Consider lutetium(III) oxide (Lu₂O₃), which has a band gap of 5.5 eV. Cu₃NaSn₂O₆ possesses a band gap of 2.2 eV.